Reported measurements

## Li2IrO3 (Fddd, powder, hyperhoneycomb beta polymorph, orthorhombic)
Experimental results
unit cell: a = 5.904 Å, b = 8.45 Å, c = 17.812 Å

## NiMoO4 (C2/m, 298 K)
Experimental results
unit cell: a = 9.566 Å, b = 8.734 Å, c = 7.649 Å

## Co2Ti0.4Nb0.6Al (Fm-3m)
Experimental results
unit cell: a = 5.886 Å

## C6H6HoNO8 (P-1, 298 K)
Experimental results
unit cell: 10.04 Å³ per atom

## Ca3Al2Si3O12 (Ia-3d, 100 K)
Experimental results
unit cell: a = 11.837 Å, 10.37 Å³ per atom

## H4CN2O (P-421m, 12 K)
Experimental results
unit cell: a = 5.565 Å, c = 4.684 Å, 9.07 Å³ per atom

## RuO2 (P42/mnm, powder)
Experimental results
unit cell: a = 4.493 Å, c = 3.103 Å

## Fe3Si (Fm-3m)
Experimental results
unit cell: a = 5.655 Å, 11.30 Å³ per atom

## Ti (P63/mmc)
Experimental results
unit cell: a = 2.95 Å, c = 4.68 Å, 17.64 Å³ per atom

## C12H10O2 (P21/c, powder, 290 K)
Experimental results
unit cell: a = 9.172 Å, b = 6.048 Å, c = 9.545 Å

## Mn2Ga2S5 (P-3m1, 293 K)
Experimental results
unit cell: a = 3.717 Å, c = 15.224 Å

## NaNO2 (Imm2)
Experimental results
unit cell: a = 3.665 Å, b = 5.358 Å, c = 5.67 Å, 13.92 Å³ per atom

## ZnP4H24C6N2O16 (P21/c, 293 K)
Experimental results
unit cell: 8.17 Å³ per atom

## YReB4 (Pbam)
Experimental results
unit cell: a = 5.967 Å, b = 11.544 Å, c = 3.602 Å

## Ti (P63/mmc, hcp alpha, 298 K)
Experimental results
unit cell: a = 2.954 Å, c = 4.685 Å

## Ba2NiWO6 (Fm-3m, polycrystal)
Experimental results
unit cell: a = 8.075 Å